Table 7. Band gap of some solids
Material	$E_g$ (eV)
C16H24Cl4CuN2	2.53
Cu6Si6O18	3.52
Cu2ZnSiSe4	2.2
CuGaSnSe4	1.42
NaHfCuSe3	1.3
CuCo2O4	1.38